Table 1. Band gap of some solids
Material	E_g (eV)
URu2Al10	0
ScAlAu2	0
silver aluminum ditelluride	2.27
CePtAl3	0